NaAsSe2
Band gap: 1.87 eV

As2O3
Band gap: 4.0 eV

BaRu2As2
Band gap: 0 eV

As2Se3
Band gap: 2.1 eV